GaSe0.32Te0.68 is a semiconductor with an energy gap of around 1.77 eV.

The conduction band of AuTeI lies approximately 0.9 eV above its valence band.

The valence and conduction bands of GaTe0.6Se0.4 are separated by 1.78 eV.

What is the energy gap of Tl2TeBr6? It is about 2.06 eV.

The energy gap of tellurium is 0.33 eV.

Take the energy gap of zirconium pentatelluride to be around 0.07 eV.